Task: give the experimental result for RbSn2Br5 (I4/mcm, powder, optical spectroscopy).
Answer: optical gap 3.2 eV

Q: What optical gap has been measured for ZrSe3 (P21/m, for indirect transitions, at room temperature, from a Tauc plot of absorption, on a single crystal)?
A: 1.1 eV.

Task: give the experimental result for Cs2SnCl2.57Br3.43 (Fm-3m, diffuse reflectance).
Answer: optical gap 3.51 eV

Task: give the experimental result for Zn(IO3)2 (P21, at room temperature, by optical absorption).
Answer: optical gap 3.9 eV

Task: give the experimental result for MoS1.8Se0.2 (P63/mmc, 1 layer, photoluminescence).
Answer: optical gap 1.83 eV

Task: give the experimental result for CsCdCl3 (P63/mmc, optical absorption).
Answer: optical gap 4.75 eV

Task: give the experimental result for Cs3Sb2Cl9 (P-3m1, powder).
Answer: optical gap 3.09 eV

Task: give the experimental result for PbBiO2Cl (Cmcm, at an unstated temperature, by diffuse reflectance, on a powder).
Answer: optical gap 2.45 eV

Task: give the experimental result for Bi1.995Ca0.005Se3 (R-3m, onset of interband absorption in infrared transmittance, 295 K).
Answer: optical gap 0.25 eV

Task: give the experimental result for BaAl2B2O7 (R32).
Answer: optical gap 6.19 eV

Task: give the experimental result for Na2FeH4C5(N2O)3 (Pnnm, polarized absorption, along c, 100 K).
Answer: optical gap 2.5 eV

Q: What optical gap has been measured for In1.94Ti0.06O3 (Ia-3, film, optical transmission)?
A: 3.75 eV.

Task: give the experimental result for Sr2CuO3 (Immm, roughly, the absorption edge, at an unstated temperature).
Answer: optical gap 1.5 eV

Task: give the experimental result for Rb2TeI6 (P4/mnc, optical).
Answer: optical gap 1.43 eV

Task: give the experimental result for Mo0.957Nb0.043S2 (P63/mmc, film, 3 layers, spectroscopic ellipsometry).
Answer: optical gap 1.85 eV

Q: What optical gap has been measured for Cd0.99Lu0.01O (Fm-3m, film, UV-VIS absorption)?
A: 2.69 eV.

Task: give the experimental result for LiGaO2 (Pna21, for light polarised along c, the lowest exciton, at an unstated temperature, by photoluminescence excitation).
Answer: optical gap 5.93 eV

Q: What optical gap has been measured for Mo0.5W0.5Se2 (P63/mmc, monolayer, photoluminescence, 300 K)?
A: 1.57 eV.

Task: give the experimental result for K3Y0.99Ce0.01P2O8 (P21/m, host exciton peak in synchrotron VUV luminescence excitation, 11 K).
Answer: optical gap 7.9 eV

Task: give the experimental result for WSe2 (P63/mmc, few layer, 3 layers, 2H, photoluminescence).
Answer: optical gap 1.45 eV

Task: give the experimental result for Cu2O (Pn-3m, film, Tauc plot (direct allowed) from transmittance and reflectance).
Answer: optical gap 2.5 eV

Q: What optical gap has been measured for AgAlO2 (R-3m, powder, diffuse reflectance)?
A: 3.6 eV.

Q: What optical gap has been measured for RbTiPO5 (Pna21, polarized transmission, along b)?
A: 3.35 eV.

Task: give the experimental result for CH6BF4N3 (R3m, UV transmission cut-off edge (193 nm)).
Answer: optical gap 6.42 eV